Lu0.5Tb0.5VO4's bandgap is about 3.0 eV.

The bandgap in Lu2S3 amounts to about 3.18 eV.

LuAu is metallic, so its bandgap is 0 eV.

Lu2Si2O7 is an insulator with a bandgap of 7.15 eV.

What is the bandgap of Lu0.5Dy0.5VO4? It is 3.64 eV.

For LuCoC2, the bandgap is zero.